Laboratory data

| compound | thermal conductivity [W/(m K)], measured |
|---|---|
| CsPbCl3 (Pnma, 298 K) | 0.53 |
| Zn4B6O13 (I-43m, 298 K) | 30 |
| TiCoSb (F-43m, 300 K) | 12 |
| KP(HO2)2 (I-42d, along a, 295 K) | 1.67 |
| Yb3Al5O12 (Ia-3d, 300 K) | 6.9 |
| GeBi3SbTe7 (P-3m1, in the basal plane, subtracted, 295 K) | 0.68 |
| FePS3 (C2/m, in the basal plane, 300 K) | 2.7 |
| Ge (Fd-3m, 300 K) | 59.8 |